Measured properties

K3FeSe3 (P21/c) | measured | unit cell 30.46 Å³ per atom
C14H10CoN8O2 (C2/m, 293 K) | measured | unit cell 11.43 Å³ per atom
EuBPd3 (Pm-3m) | measured | unit cell a = 4.196 Å, 14.78 Å³ per atom
C18H8F6N2O2 (Iba2, 100 K) | measured | unit cell c = 12.63 Å
ZnH6Cl2O3 (P-1, 100 K) | measured | unit cell 12.12 Å³ per atom
RbCuPdF5 (Pnma) | measured | unit cell a = 6.269 Å, b = 7.919 Å, c = 10.763 Å, 16.70 Å³ per atom
URe2 (P63/mmc) | measured | unit cell a = 5.433 Å, c = 8.561 Å, 18.24 Å³ per atom
C16H12MnN2O4 (P-1, 293 K) | measured | unit cell 9.89 Å³ per atom